ZnO (P63mc, powder, 300 K): Saturation magnetization at 300 K of the weak ferromagnetic loop in ZnO with a nominal 6% of Zn replaced by Li (undoped ZnO is diamagnetic) by measurement -> value 0.002 emu/g